The band gap is 0 eV for RhMo, 0 eV for PuRh₃, 2.2 eV for ZnRh₂O₄, 0 eV for CeRh₃, 0 eV for Rh₄Sc₅Si₁₀, 0.7 eV for RhSe₃, 0 eV for Rh₃Bi₁₄, 1.0 eV for RhP₂, 0 eV for URu₄B₄ and 1.08 eV for Ru₂Si₃ (orthorhombic).